The band gap of CuLa₃GeS₇ is 2.57 eV. CuInSe₂ is a semiconductor. Its band gap is approximately 1.02 eV. For CaCuO₂, the band gap is approximately 1.5 eV. UCu₂Si₂ has no band gap: it is a metal. For K₂Cu₂GeS₄, the band gap is 2.3 eV. For CsYbZnS₃, $E_g$ = 2.61 eV.